[experimental] Li (Im-3m, polycrystal): Rise in the activation energy of Li self-diffusion (vacancy formation plus hopping) in bcc Li-Mg per at.% Mg, linear fit over 0 to 20 at.% Mg with an intercept of 0.4993 eV: value = 0.0057 eV per at.% Mg